| Compound | Eg (eV) |
|---|---|
| C (diamond) | 5.47 |
| V2AsC | 0 |
| La2C3 | 0 |
| C4H8N2O3 | 4.95 |
| W2C | 0 |
| LaPd2B2C | 0 |
| MnC2(SN)2 | 4.2 |
| YRu2B2C | 0 |
| C3H7NO2S | 4.68 |
| SiC (α) | 3.0 |